Some typical values of the bandgap are 0 eV for CeIn₂Ni₉ and 0.99 eV for CuInS0.4Se1.6.